The conduction band of RbIO3 lies 4.0 eV above its valence band.

Take the band gap of Rb2Au2Cd2S4 to be 2.81 eV.